Table 7. Band gap of some solids
Material	E_g (eV)
AgHgPS4	2.63
Hg3Te2Br2	2.7
Hg2Cl2	3.5
Cs2HgGe3S8	3.27